What is the bandgap of strontium orthovanadate (Sr3V2O8)? It is about 3.75 eV.

The conduction band of Sr2GaSbO6 lies around 3.83 eV above its valence band.

The conduction band of strontium thiogallate lies 4.4 eV above its valence band.

Tristrontium aluminate is characterized by a bandgap of 6.3 eV.

Sr5Ta4O15 (E_g = 4.75 eV) is a wide-gap material.

Sr2ZnCu2(SO)2's bandgap is approximately 2.7 eV.